Band gap
- Ce3Al11: 0 eV
- cuprous aluminum tetrabromide: 4.39 eV
- MgAl: 0 eV
- uranium trialuminide: 0 eV